The band gap of NaSc(SeO3)2 is 5.5 eV. CsVO3 is a wide-gap material. Its band gap is about 3.1 eV.